## Xe (Fm-3m, n=1 exciton in vacuum-ultraviolet absorption)
Lab-measured results
optical gap: 8.37 eV